CsInSe₂ is a semiconductor. Its energy gap is about 2.81 eV. How wide is the energy gap in CdLa₂O₂Se₂? It's 3.3 eV. The accepted value for the energy gap of Ga0.2In1.8Se3 is 1.98 eV. The energy gap in K₄Hf₃Se₁₄ amounts to 2.02 eV.